The band gap is 4.52 eV for Ba₂DySbO₆, 5.38 eV for Sr₂ScO₃F, 0.89 eV for Sr3.00N0.97O0.050Bi1.060, 1.5 eV for CaCuO₂, 2.78 eV for Ba₂Sb₂O₂S₃ and 4.84 eV for Rb₃Na(MoO₄)₂.